Hg2GeTe4
Band gap: 0.4 eV

Se0.5Te0.5
Band gap: 0.75 eV

Pu2TeO2
Band gap: 0.65 eV

Cs2TeBr4I2
Band gap: 1.73 eV